Researchers measured BaSiF6 (R-3m) and found that its unit cell is a = 7.189 Å, c = 7.015 Å, 13.08 Å³ per atom.

Researchers measured Mn17Si2C4 (P21/m, 293 K) and found that its unit cell is 10.76 Å³ per atom.

When LiOsO3 (R-3c, powder, 300 K) is measured, the unit cell is a = 5.064 Å, c = 13.211 Å.

Researchers measured BaZnP2O7 (P-1) and found that its unit cell is 13.01 Å³ per atom.